Table 9. Band gap of some solids
Material	Eg (eV)
Pb₃Ca	0
dicalcium plumbide	0.46
ScNb(PbO₃)₂	3.2
PbTe0.45Se0.35S0.2	0.34
SrPb₃	0
Pb₇Bi₄Se₁₃	0.29